| Material | Eg (eV) |
|---|---|
| indium(III) telluride | 1.0 |
| In2Cu0.9AgTe4 | 0.89 |
| calcium indium sulfide | 1.98 |
| AgInSnSe₄ | 0.94 |
| indium(I) bromide (InBr) | 2.13 |
| Ga0.917In0.083As0.079Sb0.921 | 0.62 |
| CePt₂In₇ | 0 |
| CoIn₈Y₂ | 0 |
| Ba₂YInSe₅ | 2.31 |
| Hg₅In₂Te₈ | 0.7 |